SrCrO4 is known to have a band gap of approximately 2.44 eV. SrCl2 has a wider band gap (7.5 eV) than SrBi2O6 (1.93 eV). The band gap of SrY2O4 is around 6.1 eV. For Cs2SnCl5.77Br0.23, Eg = 4.63 eV. ErPd2Sn is metallic, so its band gap is 0 eV.